Some typical values of the band gap are 0 eV for Hg4K, 2.12 eV for CsZnHoTe3, 0.15 eV for HoNiSb, 0 eV for HoMo6S8, 2.58 eV for diholmium trisulfide (Ho2S3) and 3.03 eV for Ho3GaS6.